The accepted value for the band gap of Sr0.95Ti0.995Cu0.005O3 is about 3.3 eV. Another example is Na2SrGeS4, with a band gap of 3.8 eV. For SrCdSiS4, Eg = 3.61 eV. How wide is the band gap in SrZnSnSe4? It's 2.14 eV. Sr3GeOSe4 is a wide-gap material. Its band gap is 3.52 eV. Sr4Ta2O9 is characterized by a band gap of approximately 4.81 eV. For SrFe4Sb12, the band gap is zero. SrRu4Sb12 is a metal, with no band gap. For SrRbFe4As4, the band gap is zero. Consider strontium chloride (SrCl2), which has a band gap of about 7.5 eV.